| compound | ionisation energy [eV], measured |
|---|---|
| TiO2 (I41/amd, (001) face) | 8 |
| Cu2O (Pn-3m, surface, (111) face, cuprite, simple cubic, 300 K) | 5.5 |
| ZrS0.4Se1.6 (P-3m1, (001) face) | 6.4 |
| Sr0.98La0.02TiO3 (Pm-3m, film, 15 nm, (001) face) | 7.5 |
| MgO (Fm-3m, film, (001) face) | 7.2 |
| Sn2S3 (Pnma) | 4.7 |
| InAs (F-43m, (110) face) | 5.4 |
| CsPbBr3 (Pnma, film) | 5.8 |